Reported measurements

Experiment gives C25H21N3O4S (P-1, 300 K) a unit cell of 14.60 Å³ per atom.
Experiments find that Cr4Bi2O15 (P-1, 293 K) has a unit cell of 14.40 Å³ per atom.
Experiment gives TiBr3 (P-1) a unit cell of a = 6.424 Å, b = 6.438 Å, c = 7.236 Å.
Experiments find that Ca2Al2O5 (Ima2, powder) has a unit cell of c = 5.228 Å.
Experiment gives C6H10O2NI (P-1, 293 K) a unit cell of 10.57 Å³ per atom.
Experiment gives HoCoO3 (Pnma) a unit cell of a = 5.416 Å, b = 7.375 Å, c = 5.144 Å, 10.27 Å³ per atom.
Experiments find that TlS (I4/mcm) has a unit cell of a = 7.77 Å, c = 6.79 Å.
Experiments find that BH5C6Br2 (Pbca, 173 K) has a unit cell of a = 7.829 Å, b = 17.72 Å, c = 11.084 Å, 13.73 Å³ per atom.
Experiment gives Pd13Pb9 (C2/c) a unit cell of 18.50 Å³ per atom.
Experiments find that CrCoPC8O8 (P-1) has a unit cell of 16.23 Å³ per atom.
Experiments find that Mg2SiO4 (Pnma, olivine, 300 K) has a unit cell of a = 4.756 Å, b = 10.198 Å, c = 5.983 Å.
Experiments find that NdAl5Ni2 (Immm, polycrystal) has a unit cell of b = 7.051 Å.
Experiment gives H4C3SN2O3 (P42/mbc, 301 K) a unit cell of a = 10.863 Å, c = 9.195 Å, 10.43 Å³ per atom.
Experiments find that FeSe (P63/mmc, nanostructure, 2.9 nm, (001) face) has a unit cell of a = 3.635 Å, c = 5.918 Å.
Experiments find that LaTe (Fm-3m) has a unit cell of a = 6.409 Å, 32.91 Å³ per atom.
Experiment gives Ba3(PO4)2 (R-3m) a unit cell of a = 5.604 Å.
Experiment gives Li6YB3O9 (P21/c) a unit cell of 9.85 Å³ per atom.
Experiments find that ErNiC2 (Amm2, polycrystal, 295 K) has a unit cell of a = 3.516 Å, b = 4.492 Å, c = 6.014 Å.
Experiment gives Li3N (P6/mmm, powder, alpha, hexagonal, 300 K) a unit cell of a = 3.651 Å, c = 3.872 Å.
Experiments find that Mn5Al8 (R3m, powder) has a unit cell of a = 12.63 Å, c = 7.933 Å.
Experiment gives Fe2W2C (Fd-3m) a unit cell of a = 11.105 Å, 11.41 Å³ per atom.
Experiment gives Na2ZnAlF7 (Imma) a unit cell of a = 7.092 Å.
Experiment gives V3Au (Pm-3m) a unit cell of a = 3.964 Å, 15.57 Å³ per atom.
Experiment gives Fe2Cu2Ge4O13 (P21/m, 250 K) a unit cell of 11.84 Å³ per atom.
Experiment gives BAsO4 (P3121) a unit cell of a = 4.547 Å, c = 10.304 Å, 10.25 Å³ per atom.
Experiments find that ZnSe (F-43m, powder) has a unit cell of a = 5.667 Å.
Experiment gives TmNi4Ga (P6/mmm, 295 K) a unit cell of a = 4.904 Å, c = 4.035 Å.
Experiments find that Mn2.1Co0.9TeO6 (R-3, 295 K) has a unit cell of a = 8.788 Å, c = 10.614 Å.
Experiments find that BaSnO3 (Pm-3m, cubic perovskite) has a unit cell of a = 4.116 Å.
Experiments find that C12H14N4O6Zn (P-1, 273 K) has a unit cell of 10.34 Å³ per atom.
Experiments find that KGdS2 (R-3m) has a unit cell of a = 4.072 Å.
Experiments find that Nd2Pt2O7 (Fd-3m) has a unit cell of a = 10.404 Å, 12.80 Å³ per atom.